compound, source, value [Fe fraction of metal sites]
"CoSi (P213): Fraction x of Co replaced by Fe above which FexCo1-xSi orders magnetically (long-period helical order, found for 0.2 < x < 0.95); pure CoSi is diamagnetic", lab-measured, 0.2